$E_g$(Cs₂TiAg₂S₄) = 2.44 eV. The band gap in CdHgC₄(SN)₄ amounts to 3.27 eV. Cu0.675Ga0.62Ge0.365S2 ($E_g$ = 2.24 eV) is a semiconductor. For Cu₂Tl₂SnS₄, the band gap is 1.4 eV.